Bandgap
- Ga0.2In0.8P: 1.54 eV
- lithium cobalt phosphate (LiCoPO4): 4.6 eV
- CeRu4P12: 0.08 eV
- lead hexaselenohypodiphosphate: 1.88 eV